The band gap is 0.7 eV for Li3Bi, 4.03 eV for Li2W2O7, 7.5 eV for Li2CO3, 4.0 eV for Li4WO5, 3.7 eV for LiLaMgWO6 and 1.57 eV for Li0.2Na0.8AsSe2.